KBe2BO3F2 exhibits a band gap of approximately 8.43 eV.

KCu4S3 is a metal ($E_g$ = 0 eV).

KZn2BO3Br2 ($E_g$ = 5.93 eV) is an insulator.

The conduction band of K2Mg0.5Zn2.5Se4 lies about 3.06 eV above its valence band.